UNi₂ is a metallic conductor, and has no forbidden gap.

UCo₂ is a metal, with no forbidden gap.

URhGe is a metal ($E_g$ = 0 eV).

What is the forbidden gap of U₂Co₃Si₅? It has none, as it is a metal.

UO₂ is a semiconductor with a forbidden gap of approximately 2.1 eV.

UIr is a metallic conductor, and has no forbidden gap.

UFe₂Ge₂ is a metallic conductor, and has no forbidden gap.

For AlNiU, the forbidden gap is zero.

UB₄ is a metallic conductor, and has no forbidden gap.

UNiGa has a forbidden gap of 0 eV. It is a metal.